Gap
- PuPd3: 0 eV
- Pu2C3: 0 eV
- Pu: 0 eV
- PuC: 0 eV